Laboratory data

composition, source, value [g factor (dimensionless)]
"TiO2 (P42/mnm, 6 K): Electron g factor along [001] of the isolated neutral F donor on an O site in rutile TiO2 (under 1 ppm F). The centre has spin S = 1/2, one unpaired electron mainly on one Ti next to the F, so its moment is g/2 Bohr magnetons. The two principal values normal to [001] are 1.9746 and 1.9782", experimental, 1.943